Values from experiment

Task: give the experimental result for Ni3Sn4 (C2/m).
Answer: Young's modulus 135.3 GPa

Q: What Young's modulus has been measured for Ba3Zr2S7 (P42/mnm)?
A: 69 GPa.